Values from experiment

composition & method & unit cell \\
\hline
CuAlCl4 (P-42c) & experiment & a = 5.43 Å, c = 10.1 Å \\
SbI3 (R-3, powder, rhombohedral, hexagonal setting, 300 K) & experiment & a = 7.5 Å, c = 20.97 Å \\
Eu4As2O (I4/mmm) & experiment & a = 4.79 Å, c = 16.19 Å \\
C3H6O3N2 (P21/c, 100 K) & experiment & 9.6 Å³ per atom \\
Tl3BO3 (P63/m) & experiment & a = 9.28 Å, c = 3.77 Å, 20.1 Å³ per atom \\
C12H16MnN2O8 (P-1, 273 K) & experiment & 9.3 Å³ per atom \\
MoTe2 (P21/m, 1T' monoclinic) & experiment & a = 6.33 Å, b = 3.48 Å \\
(NH4)2PoCl6 (Fm-3m) & experiment & a = 10.33 Å \\
YMnAsO (P4/nmm) & experiment & a = 3.96 Å, c = 8.75 Å \\
CuInSe2 (I-42d, film) & experiment & a = 5.77 Å \\
Gd3Ga2Al3O12 (Ia-3d, 295 K) & experiment & a = 12.22 Å \\
FeCu3S4 (I-42m, powder) & experiment & a = 5.26 Å, c = 10.46 Å \\
BaCl2(H2O)2 (P21/c, powder, monoclinic dihydrate, P21/n setting, 300 K) & experiment & a = 6.73 Å, b = 10.91 Å, c = 7.14 Å \\
CdH14C10N4 (P3221, 250 K) & experiment & a = 8.69 Å, c = 13.67 Å, 10.3 Å³ per atom \\
Sr4Fe4O11 (Cmmm) & experiment & a = 7.7 Å, b = 10.97 Å, c = 5.47 Å, 12.2 Å³ per atom \\
RbTeNO3F4 (P1) & experiment & 16.4 Å³ per atom \\
Mg0.97Zn0.03B2 (P6/mmm, 300 K) & experiment & a = 3.09 Å, c = 3.52 Å \\
RhN2 (Pnnm) & experiment & a = 3.98 Å, b = 4.86 Å, c = 2.83 Å \\
BaZnC2N4 (Pbca, 293 K) & experiment & a = 6.87 Å, b = 12.03 Å, c = 11.99 Å, 15.5 Å³ per atom \\
BaEr2ZnO5 (Pnma, powder) & experiment & a = 12.3 Å, b = 5.69 Å, c = 7.05 Å \\
Zn0.96Cu0.03Pb0.01CO3 (R-3c) & experiment & a = 4.66 Å, c = 15.08 Å \\
TmInAu2 (Fm-3m) & experiment & a = 6.86 Å, 20.1 Å³ per atom \\
Hf0.97Zr0.03C (Fm-3m) & experiment & a = 4.64 Å \\
CsHSO4 (P21/c) & experiment & 16.3 Å³ per atom \\